[measured] Ti3Sn (P63/mmc, polycrystal, 1173 K): Solubility limit of Nb in Ti3Sn at 1173 K, as a percentage of all atoms. The dissolved Nb replaces Ti, not Sn: the Sn content stays at 22.1-25.5 at.%: value = 13.6 at.% Nb
[measured] Hf5Ge3 (P63/mcm, polycrystal): Solubility limit of Nb replacing Hf in Mn5Si3-type Hf5Ge3 at 897 °C: the solid solution runs from 0 up to this Nb content, in atomic percent of all atoms, with Ge fixed at 37.5 at.%: value = 42 at.% Nb